Rubidium metavanadate (RbVO₃) is characterized by a bandgap of approximately 3.1 eV. Rubidium telluride (Rb₂Te) has a bandgap of approximately 3.3 eV.